Table 6. Band gap of some solids
Material	Eg (eV)
LiAlB14	1.82
LiIn2CuSe4	1.5
Li0.062Ni0.938O	3.89
SrLiAl3N4	4.7
Li2BaSiSe4	2.47
Li2CuMo2O8	1.54
LiNiO2	0.4
LiBa2InS4	3.05
LiZnP	2.04
Li2CdSnSe4	2.2